Table 7. Energy gap of some solids
Material	E_g (eV)
Ba2As1.25Sb0.75S5	1.82
Rh₁₇S₁₅	0